What is the band gap of silicon monoarsenide (SiAs)? It is 1.45 eV. BaSi₂O₂N₂ is an insulator. Its band gap is 6.6 eV.